Table 4. Band gap of some solids
Material	Eg (eV)
K₂Ag₂SnS₄	2.66
Ho₂S₃	2.58
NiSbS	0
Tl₂S₅	1.5
NaAsS₂	2.23
Na₂BaSnS₄	3.27
SnS0.8Se1.2	1.53
Hg₃AsS₄Cl	2.41
Ge₂SeS	1.28
Rb₂Hg₆S₇	1.55